InAs is known to have a gap of 0.36 eV. RbSnAsS₅ is known to have a gap of 2.07 eV. LaOs₄As₁₂ is metallic, so its gap is 0 eV. RuAs₂ has a gap of 0.8 eV. CdGeAs₂ possesses a gap of approximately 0.53 eV. CaAs₃'s gap is approximately 0.17 eV. Zn₃As₂ has a 0.93 eV gap. It takes around 2.5 eV to lift an electron across the gap of As₄S₄. The accepted value for the gap of AgCdAsS₃ is 2.2 eV. Another example is BAs, with a gap of approximately 1.82 eV.